Energy gap
- BiOBr0.375I0.625: 1.76 eV
- Cs2Sn2Br3I3: 1.56 eV
- Rb2Au2I6: 1.11 eV
- Cs2SnI3.18Br2.82: 1.52 eV
- silver periodate: 1.69 eV
- TlPb2Br0.5I4.5: 2.39 eV
- Pb3.0SBr1.2I2.8: 2.26 eV
- rhodium triiodide: 1.2 eV
- lutetium iodide: 4.2 eV
- iridium(III) iodide (IrI3): 1.49 eV